As measured, RbNb3CuCl9 (P-1) is found to have a unit cell of 22.86 Å³ per atom.
Al3.89C2.66N0.34 (R-3m) was studied experimentally, and its unit cell equals a = 3.317 Å, c = 24.842 Å.
As measured, C5H9Br5Cu2N2O (P-1, 295 K) is found to have a unit cell of 14.60 Å³ per atom.
As measured, Mg0.8Al0.2B2 (P6/mmm, hexagonal AlB2-type, 300 K) is found to have a unit cell of a = 3.071 Å.
As measured, K2TeBr3.6I2.4 (P21/c) is found to have a unit cell of a = 7.7 Å, b = 7.82 Å, c = 13.39 Å.
As measured, Mg0.96Cu0.04Al2O4 (Fd-3m, cubic spinel, 300 K) is found to have a unit cell of a = 8.086 Å.
La0.6Sr1.4MnO4 (I4/mmm, 295 K) was studied experimentally, and its unit cell equals a = 3.857 Å, c = 12.548 Å.
Li7VN4 (Pa-3, 293 K) was studied experimentally, and its unit cell equals a = 9.599 Å, 9.21 Å³ per atom.
KCu2Se2 (Fmmm) was studied experimentally, and its unit cell equals a = 5.654 Å, b = 5.682 Å, c = 13.643 Å, 21.91 Å³ per atom.
C30H15IN9 (P1, 293 K) was studied experimentally, and its unit cell equals a = 7.074 Å, b = 7.817 Å, c = 13.842 Å.
As measured, C8H5I2NO4 (Pnma, 292 K) is found to have a unit cell of a = 8.061 Å, b = 12.45 Å, c = 11.679 Å.
CsSb (P212121) was studied experimentally, and its unit cell equals a = 7.345 Å, b = 7.575 Å, c = 13.273 Å, 46.16 Å³ per atom.